Consider MgGa2Se4 (I-4), which has a band gap of approximately 2.96 eV. Thallium gallium diselenide (TlGaSe2) has a band gap of 1.93 eV. LaS0.513Se0.487F exhibits a band gap of around 2.35 eV. With a band gap of 1.62 eV, RbTb2CuSe4 is a semiconductor.